| Compound | E_g (eV) |
|---|---|
| ZnCd2Se3 | 1.99 |
| AgBiSe2 | 0.6 |
| Al0.28In1.72Se3 | 2.0 |
| SiSe2 | 2.4 |
| CuAl0.5Ga0.5Se2 | 2.21 |
| Nb5Se4 | 0 |
| Cs2HgSn3Se8 | 1.96 |
| Cd0.56Mg0.44Se | 2.7 |
| Cu2MnSnSe4 | 0.88 |
| CeSbSe2O | 0.6 |